Band gap
- AlLa: 0 eV
- Al1.04In0.96P2: 2.3 eV
- NaAl(MoO4)2: 4.5 eV
- Li3AlN2: 4.4 eV
- Al0.25Ga0.25In0.5P: 2.25 eV
- AlPO4: 8.1 eV
- Nb2AlC: 0 eV
- AlP: 2.45 eV
- CuAlGeSe4: 2.25 eV
- GdAl3(BO3)4: 7.08 eV